Reported measurements

Task: give the experimental result for MnTl2GeTe4 (I-42m, 175 K).
Answer: unit cell a = 8.4 Å, c = 6.96 Å, 30.7 Å³ per atom

Q: What unit cell has been measured for C4H5O2N3 (P21/c, 293 K)?
A: 10.4 Å³ per atom.

Task: give the experimental result for K4In2Si8O21 (P21/c, 296 K).
Answer: unit cell 14.5 Å³ per atom

Task: give the experimental result for AuAl2 (Fm-3m, 4.2 K).
Answer: unit cell a = 5.99 Å